AgBiSeO
Forbidden gap: 0.95 eV

Bi₂Mo₂O₉
Forbidden gap: 3.1 eV